LaPt2B2C has a band gap of 0 eV. It is a metal.

What is the band gap of Pt2Y3? It has none, as it is a metal.

With a band gap of 0.64 eV, PtS is a semiconductor.

What is the band gap of CePt? It has none, as it is a metal.

For AlPt, the band gap is zero.

LaPt2 has a band gap of 0 eV. It is a metal.